Values from experiment

MnGe (P213, ceramic, cubic B20 (FeSi type)) | measured | saturation moment per atom 1 μB
TiCo2Ge (Fm-3m, polycrystal, 2 K) | measured | saturation moment per atom 0.4975 μB
Ni0.751Fe0.249 (Fm-3m, 2 K) | measured | saturation moment per atom 1.226 μB
BiCu2.4Mn4.6O12 (Im-3, 5 K) | measured | saturation moment per atom 0.605 μB
HoAl2 (Fd-3m, 2 K) | measured | saturation moment per atom 3.05 μB
Mn0.54Fe0.46NiSi (Pnma, 5 K) | measured | saturation moment per atom 0.6977 μB
Fe0.5Cu0.5Cr2S4 (F-43m, 4 K) | measured | saturation moment per atom 0.4571 μB
La0.5Pb0.5MnO3 (R-3c) | measured | saturation moment per atom 0.63 μB
Co0.5Mn0.5Fe2O4 (Fd-3m, nanostructure, 4.2 K) | measured | saturation moment per atom 0.53 μB
SmNiC2 (Amm2, orthorhombic Amm2) | measured | saturation moment per atom 0.08 μB
Y2Co12As7 (P63/m, powder, 1.8 K) | measured | saturation moment per atom 0.18 μB
Co0.75Mn0.25B (Pnma) | measured | saturation moment per atom 0.2646 μB
Rh2MnGe (Fm-3m) | measured | saturation moment per atom 1.155 μB
CrTe (P63/mmc, NiAs-type hexagonal, 2 K) | measured | saturation moment per atom 1.15 μB
CrTe (P63/mmc, nanostructure, 3 nm, (001) face, 2 K) | measured | saturation moment per atom 1.434 μB
FeCo2Si (Fm-3m, polycrystal, 4.2 K) | measured | saturation moment per atom 1.45 μB